The forbidden gap of Sr0.5Rb0.5BiO3 is 0 eV, as it is metallic. For Rb2InP2S7, $E_g$ = 3.23 eV. Rb3Ta2AsS11 possesses a forbidden gap of around 2.21 eV. It takes around 3.26 eV to lift an electron across the forbidden gap of RbGaGeS4. Rubidium calcium trifluoride (RbCaF3) exhibits a forbidden gap of around 10.9 eV. RbHfCuS3 exhibits a forbidden gap of 1.7 eV.